WS1.66Se0.40 (P-6m2, 1 layer, optical absorption edge) by measurement -> optical gap 1.85 eV
GdAlO3 (Pnma, host exciton energy) by measurement -> optical gap 7.08 eV
K3La0.99Ce0.01P2O8 (P21/m, host exciton peak in synchrotron VUV luminescence excitation, 11 K) by measurement -> optical gap 7.9 eV
YAl3(BO3)4 (R32, vacuum-ultraviolet transmission cutoff) by measurement -> optical gap 7.29 eV
WS1.88Te0.12 (R3m, nanostructure, 1 layer, photoluminescence, 295 K) by measurement -> optical gap 1.91 eV
Cs3Cd2Cl7 (I4/mmm, nanostructure, Ruddlesden-Popper n=2, diffuse reflectance UV-vis) by measurement -> optical gap 4.7 eV
Sn0.97Co0.03O2 (P42/mnm, doped, rutile-type cassiterite, optical transmission) by measurement -> optical gap 4.06 eV
SrHgGeSe4 (Ama2, at an unstated temperature) by measurement -> optical gap 2.42 eV